Take the bandgap of Ca2Si5N8 to be 4.96 eV. FeSi4P4 (Eg = 1.18 eV) is a semiconductor. Si4P4Ru is known to have a bandgap of 1.9 eV. The bandgap of Na2In2SiS6 is about 3.27 eV.